The valence and conduction bands of Zn3In2S6 are separated by 2.81 eV.

The band gap of indium monoarsenide (0.36 eV) is narrower than that of mercury indium sulfide (2.0 eV).

GaInP2 has a band gap of approximately 1.9 eV.

For YbIn5Co, the band gap is zero.

The band gap in Ga0.5In0.5As amounts to about 0.72 eV.